Band gap
- Tb4GaSbS9: 2.44 eV
- Tb4Ti(SeO)4: 0.33 eV
- TbO2: 2.0 eV
- Be22Tc: 0 eV